Some typical values of the band gap are 1.64 eV for TaIrGe, 0 eV for NiTa₃S₆, 2.4 eV for TaON (P21/c), 1.92 eV for RbTaGeS₅, 4.1 eV for TaO₂F, 0 eV for Hg₃TaF₆, 2.35 eV for Cu₃TaSe₄, 0 eV for TaReSi, 0.14 eV for TaS₃ and 0 eV for Ta₃Al.